Band gap
- AgRhO2: 1.7 eV
- AgAl0.2Ga0.8O2: 2.31 eV
- AgAlGeSe4: 2.02 eV
- LiAlB14: 1.82 eV
- Al0.08In1.92Se3: 1.8 eV
- LiCaAlF6: 12.65 eV